Reported measurements

| formula | Curie temperature [K], measured |
|---|---|
| PrFeSi2 (Cmcm, of the Pr moments, for Pr) | 26 |
| Ce5CuPb3 (P63/mcm, by magnetic susceptibility, on a polycrystal) | 46 |
| Y2Ni7 (R-3m, roughly, by magnetometry, on a polycrystal) | 53 |
| Fe3O4 (Fd-3m) | 858 |
| Gd5Si4 (Pnma) | 335 |
| ErGa (Cmcm) | 30 |
| Al2Ho (Fd-3m, by SQUID magnetometry, on a single crystal) | 31.5 |
| SmSiRu (P4/nmm, of the Sm moments, by magnetic measurements, for Sm) | 65 |
| MnNiSb (F-43m, roughly) | 730 |
| Gd3CoNi (C2/m, of the Gd moments, by magnetisation measurements, on a polycrystal, for Gd) | 176 |
| KCr4O8 (I4/m) | 180 |
| MnSb (P63/mmc, on a polycrystal) | 587 |
| TbZn (Pm-3m, by electrical resistivity, on a single crystal) | 200 |
| Eu2SiN3 (Cmce, by magnetisation measurements) | 24 |